BaSe3 is a semiconductor with an energy gap of 1.6 eV.

BaMn2Sb2 is a narrow-gap material with an energy gap of 0.41 eV.

Going from BaTeO3 (P21/m) to BaZnBO3F, the energy gap rises from 3.7 eV to 5.56 eV.

With an energy gap of 4.0 eV, BaO is a wide-gap material.

Cu2BaSnSe2S2 is characterized by an energy gap of approximately 1.63 eV.

BaGe2 has an energy gap of around 1.0 eV.

The energy gap in Ba1.25Sr0.75ZnWO6 amounts to 3.34 eV.

Ba3GeTeS4 is characterized by an energy gap of around 2.5 eV.

It takes approximately 4.1 eV to lift an electron across the energy gap of BaAl2S4.